Band gap
- LuPO₄: 8.27 eV
- Zn₃(PS₄)₂: 3.3 eV
- BaPS₃: 4.3 eV
- Li₃InP₂: 1.99 eV
- CdSnP₂: 1.17 eV
- Li₆PS₅I: 3.91 eV
- Cs₂MnP₂Se₆: 2.19 eV
- PdPAs: 0.45 eV
- Rb₂AgPS₄: 2.6 eV
- Li₃AlP₂: 2.75 eV